InGaS₃ has a wider band gap (2.73 eV) than Cu3NbS3.2Se0.8 (2.43 eV). Another example is Cu(NCS)₂, with a band gap of 1.3 eV. For CsBaAsS₄, the band gap is 2.91 eV.